How wide is the gap in Ca₃Ti₂O₇? It's 3.94 eV. SrTaO₂N is a semiconductor with a gap of 2.1 eV. The gap in Cu₆Si₆O₂₄H₁₂ amounts to around 3.8 eV. Ti₄O₇ ($E_g$ = 0.25 eV) is a narrow-gap material. What is the gap of Ce₂O₃? It is approximately 2.4 eV. Ag₂WO₄'s gap is 3.21 eV. CrFeO₃ is characterized by a gap of about 1.67 eV. Consider ZrO₂, which has a gap of about 5.8 eV. Consider DyCrO₃, which has a gap of 3.28 eV. Nd₄Se₃O₄ is known to have a gap of 1.87 eV.